AlOs is a metallic conductor, and has no band gap.

NaOsO₃ is a narrow-gap material with a band gap of approximately 0.1 eV.